How wide is the band gap in ZnBi12O20? It's 2.69 eV.

Zinc rhodium oxide exhibits a band gap of approximately 2.2 eV.

The conduction band of lithium zinc nitride (LiZnN) lies 1.98 eV above its valence band.

Zinc manganite possesses a band gap of 1.7 eV.

What is the band gap of SrZnSnSe4? It is around 2.14 eV.

The conduction band of Zn2BHO4 lies 5.33 eV above its valence band.

What is the band gap of MgZn3Te4? It is around 2.4 eV.

MgZn is a metallic conductor, and has no band gap.

CsZnPrTe3's band gap is 2.12 eV.

The band gap of zinc selenogallate is 2.2 eV.